Tb4Ti(SeO)4
Band gap: 0.33 eV

LiNb0.55Ta0.45O3
Band gap: 3.97 eV